CaLa₄Ti₄O₁₅ has a 3.79 eV forbidden gap.

What is the forbidden gap of La₃Ni₂B₂N₃? It has none, as it is a metal.

LaRu₃Si₂ is metallic, so its forbidden gap is 0 eV.

LaCu₆ is a metal (E_g = 0 eV).

Consider LaOBr, which has a forbidden gap of 5.35 eV.

Another example is LaErS₃, with a forbidden gap of approximately 1.6 eV.

GeLaPt has a forbidden gap of 0 eV. It is a metal.

Another example is Cs2NaLa0.995Ce0.005Br6, with a forbidden gap of 5.95 eV.

With a forbidden gap of approximately 5.3 eV, La₂O₂SO₄ is an insulator.

E_g(La5Cu6.33O4S7) = 2.0 eV.